Table 6. Band gap of some solids
Material	Eg (eV)
PbTa2V2O11	2.24
Zn2Te3O8	3.75
cesium triborate	7.42
NdZnAsO	1.9
Li2GeTeO6	4.65
nickel chromite (NiCr2O4)	1.8
Rb1.56Ni0.78Ti7.22O16	2.45
strontium tetraborate (SrB4O7)	10.33
yttria	5.6
dieuropium trioxide	4.3